Gd2S3 and Gd2SO2 have band gaps of 2.55 and 4.6 eV, respectively. Gd4GaSbS9 possesses a band gap of about 2.41 eV. Gd2FeSbO7 is a semiconductor whose band gap is 2.15 eV. The band gap of Gd2Ti2S2O5 (1.88 eV) is narrower than that of Gd3Al5O12 (5.87 eV).